Table 3. Band gap of some solids
Material	$E_g$ (eV)
Zr3Sn	0
ZrNb6	0
CsZr0.5W1.5O6	3.5
ZrTe5	0.07